For Cs2BiAgBr6, Eg = 2.19 eV. The bandgap in Ba2TbBiO6 amounts to 0.92 eV.